The bandgap is 1.78 eV for Cu1.95Zn1.00Ge0.37Si0.64Se4, 1.3 eV for NaHfCuSe3, 2.66 eV for Sr4V2(Se2O7)3, 1.77 eV for Cd4GeSe6, 0.64 eV for SnSe0.7Te0.3 and 1.98 eV for Ga2GeSnSe6.